CeRhSi₂ is metallic, so its bandgap is 0 eV. Rh₄Sn₁₃Sr₃ is a metal, with no bandgap.